Energy gap
- UPtGa₅: 0 eV
- Ba₂Pt₉B₆: 0 eV